C14H10 is a wide-gap material whose bandgap is 3.9 eV.

For AgCNO, E_g = 4.0 eV.

Cerium nickel borocarbide has a bandgap of 0 eV. It is a metal.

Another example is H4Pb3C4Br4O4, with a bandgap of 3.71 eV.

The valence and conduction bands of C22H22N2O2S2 are separated by about 2.73 eV.

The bandgap of Y2I2C2 is 0 eV, as it is metallic.

Al4SiC4 is a semiconductor whose bandgap is 2.5 eV.

PrNi2B2C is metallic, so its bandgap is 0 eV.

Scandium nickel borocarbide has a bandgap of 0 eV. It is a metal.

The bandgap in NaH4C3N3O4 amounts to around 5.06 eV.